For Bi0.5Na0.5TiO3, the band gap is approximately 3.3 eV. With a band gap of 3.84 eV, Li0.031Ni0.969O is a wide-gap material. The accepted value for the band gap of KIO3 is around 4.02 eV. Sr2Nb2O7 exhibits a band gap of around 3.9 eV.